Ca2Cu6P5 has no band gap: it is a metal.

Going from Cu2S (chalcocite) to Sr2InO3CuS, the band gap rises from 1.2 eV to 2.29 eV.

For Na2CuSbS3, Eg = 1.8 eV.

Consider Ti0.99Cu0.01O2, which has a band gap of around 3.08 eV.

Copper(I) oxide (Cu2O) is a semiconductor whose band gap is 2.1 eV.